| Crystal | Gap (eV) |
|---|---|
| Li2IrO3 | 0.34 |
| Ca5Mg4(VO4)6 | 2.59 |